Experimental results

- Ta2Co (I4/mcm, polycrystal, 1473 K): Solubility limit of Ti in Ta2Co at 1200 °C (Ti replacing Ta), as a percentage of all atoms, from the measured Co-Ti-Ta isothermal section. A phase boundary, not an enthalpy: value (measured) 12 at.% Ti
- NbGe2 (P6422, polycrystal, 1170 K): Solubility limit of Ti substituting for Nb in hexagonal (C40) NbGe2 at 1170 K: the solid solution extends from pure NbGe2 up to this Ti content, counted over all atoms (20 at.% is about 60% of the Nb sites): value (measured) 20 at.% Ti
- Ta2Co (I4/mcm, polycrystal, 1273 K): Solubility limit of Ti in Ta2Co at 1000 °C (Ti replacing Ta), as a percentage of all atoms: the Ti content of the Ta2Co phase (55.6 at.% Ta) in equilibrium with CoTi and bcc (Ti,Ta). A phase boundary, not an enthalpy: value (measured) 9.8 at.% Ti